The band gap is 0 eV for TaP and 0 eV for OsTa.